LuRhO₃ ($E_g$ = 2.2 eV) is a semiconductor.

How wide is the band gap in strontium tetraborate (SrB₄O₇)? It's about 10.33 eV.

BaY₂NiO₅ is known to have a band gap of about 2.3 eV.

Bi₂OS₂ is a semiconductor. Its band gap is 0.99 eV.

$E_g$(CdLa₂O₂Se₂) = 3.3 eV.

Bi₂O₂(OH)(NO₃) exhibits a band gap of approximately 3.24 eV.

Calcium metastannate (CaSnO₃) exhibits a band gap of approximately 4.4 eV.

Li₂ZrTeO₆ is known to have a band gap of around 4.06 eV.

With a band gap of approximately 4.1 eV, Sr₃GeOS₄ is a wide-gap material.

Consider praseodymium vanadate, which has a band gap of around 3.06 eV.